| composition | unit cell, measured |
|---|---|
| MgZn4O5 (P63mc) | a = 3.251 Å, c = 5.19 Å |
| YCo3B2 (P6/mmm, polycrystal) | a = 5.02 Å, c = 3.027 Å |
| Se (P21/c, 299 K) | 29.81 Å³ per atom |
| GeC18ClF15 (R-3, 173 K) | a = 11.271 Å, c = 25.93 Å, 13.58 Å³ per atom |
| As2O3 (P21/c, 293 K) | b = 12.885 Å |
| La0.9Sr0.1GaO3 (Pnma) | a = 5.489 Å |
| VPH6C2NO5 (P21/c, 293 K) | 9.08 Å³ per atom |
| Nb0.4Ta0.6S2 (R3m, 3-layer polytype) | a = 3.339 Å, c = 17.86 Å |
| CaFeAsF (P4/nmm, tetragonal ZrCuSiAs-type, 296 K) | a = 3.877 Å, c = 8.585 Å |
| KAgP2O6 (P21/c) | 14.85 Å³ per atom |
| MgO (Fm-3m, 300 K) | a = 4.213 Å, 9.35 Å³ per atom |
| NH6ZnC3PO3 (P21/c, 150 K) | 9.27 Å³ per atom |